$E_g$(potassium tetratitanate (K₂Ti₄O₉)) = 3.54 eV. Consider SrTiN₂, which has an energy gap of 1.63 eV.